C8H22N2O20 is a wide-gap material. Its band gap is approximately 4.01 eV. Eg((Al0.17Ga0.83)2O3) = 4.98 eV.